CsCuBr3
Gap: 1.8 eV

Cs2BiAgCl6
Gap: 2.77 eV

CsTl0.9Cl3
Gap: 2.5 eV

CsCuZrS3
Gap: 1.42 eV

CsEuCl3
Gap: 2.91 eV

Cs2TiAg2S4
Gap: 2.44 eV

CsIn0.33W1.67O6
Gap: 3.5 eV

Cs2SnCl2.35Br3.65
Gap: 3.4 eV

Cs3Sb2Br9
Gap: 2.36 eV

CsCa2Nb3O10
Gap: 3.65 eV